Table 3. Band gap of some solids
Material	$E_g$ (eV)
CuAlBr₂Cl₂	4.39
Ba₃In₂Cu₂S₂O₅	1.77
Ca₃Cu₂O₄Cl₂	1.4
KHfCuSe₃	1.3
RbTb₂CuSe₄	1.62
copper(II) tantalate	2.4
CuGaS0.5Se1.5	1.87
CuPS₃	2.2
CuBi(WO₄)₂	1.8
Cu1.92Zn0.98Ge0.18Si0.85Se4	1.95